Zn₃As₂
Band-gap energy: 0.93 eV

Ba1.25Sr0.75ZnWO6
Band-gap energy: 3.34 eV

ZnSnP₁₄
Band-gap energy: 1.6 eV

Zn₃(PS₄)₂
Band-gap energy: 3.3 eV

RbZn₂BBr₂O₃
Band-gap energy: 5.79 eV

LiZnAs
Band-gap energy: 1.51 eV

Ni₃ZnN
Band-gap energy: 0 eV

CsZn0.25W1.75O6
Band-gap energy: 3.5 eV

ZnSe
Band-gap energy: 2.7 eV

ZnSe0.91Te0.09
Band-gap energy: 2.42 eV